Bandgap
- Pb0.94Sn0.06Se0.94Te0.06: 0.16 eV
- CsSn2Br5: 3.3 eV
- Tl2SnSe3: 1.3 eV
- SnS1.4Se0.6: 1.65 eV